Lu0.5Tm0.5VO4 possesses a bandgap of 3.66 eV. The bandgap of CeTmS₃ is 1.3 eV. TmNi₂B₂C is metallic, so its bandgap is 0 eV. For CsCdTmTe₃, $E_g$ = 2.01 eV. TmMo₆S₈ is a metal, with no bandgap. Consider Tl₄SiS₄, which has a bandgap of 2.2 eV. The bandgap of Hg₅Tl₇ is 0 eV, as it is metallic. Tl₂Hg₃S₄ has a bandgap of 2.05 eV. The bandgap of LaTl₃ is 0 eV, as it is metallic. The accepted value for the bandgap of TlSe is approximately 0.74 eV.